The conduction band of HgS lies 2.0 eV above its valence band.

In1.2Ga0.8HgSe4's gap is 1.79 eV.